Table 9. Energy gap of some solids
Material	E_g (eV)
Bi2OS2	0.99
SnS0.83Se1.17	1.53
CsCuZrS3	1.42
SrCdGeS4	2.6
Cu6PS5Br	2.2
Zn4In2S7	2.79
KYbSiS4	2.34
Ag2S (monoclinic)	1.0
TlS2	1.4
Al2Ag2Bi2S3Cl8	2.2